For Co₂O₃, $E_g$ = 1.8 eV.

Take the energy gap of CoP₂ to be approximately 0.34 eV.

CoTa₃S₆ is metallic, so its energy gap is 0 eV.

The energy gap of Co₂MnGe is 0 eV, as it is metallic.

The energy gap of CeCoSi is 0 eV, as it is metallic.

CoBi has an energy gap of 0 eV. It is a metal.